Experiments find that LuFeO3 (P63cm, film, 200 nm, 10 K) has a highest zone-centre phonon of 655 cm⁻¹.
Experiments find that Mg2As0.4P1.6O7 (C2/m) has a highest zone-centre phonon of 1210 cm⁻¹.
Experiment gives Sr2IrO4 (I41/acd, layered perovskite (Ruddlesden-Popper n=1), 50 K) a highest zone-centre phonon of 693 cm⁻¹.
Experiments find that AgVOF4 (P21/c, powder, 295 K) has a highest zone-centre phonon of 1008 cm⁻¹.
Experiment gives Fe2O3 (R-3c, powder, corundum-type alpha) a highest zone-centre phonon of 614 cm⁻¹.
Experiment gives Cs2PtF6 (P-3m1) a highest zone-centre phonon of 590.7 cm⁻¹.
Experiments find that NdFe3(BO3)4 (R32, powder) has a highest zone-centre phonon of 1302 cm⁻¹.
Experiment gives Sr2CaWO6 (P21/c, powder) a highest zone-centre phonon of 818 cm⁻¹.
Experiments find that Co0.9Zn0.1Fe2O4 (Fd-3m) has a highest zone-centre phonon of 683 cm⁻¹.
Experiment gives In2S3 (I41/amd, film, beta, tetragonal) a highest zone-centre phonon of 365 cm⁻¹.